For Ce2IrIn8, the band gap is zero.

InNi3 has a band gap of 0 eV. It is a metal.

Ba3Sc0.5In1.5O5Cu2S2's band gap is approximately 2.09 eV.

CuIn3Se5 is a semiconductor with a band gap of approximately 1.21 eV.

YPtIn is a metal, with no band gap.

Ce2RhIn8 is a metal ($E_g$ = 0 eV).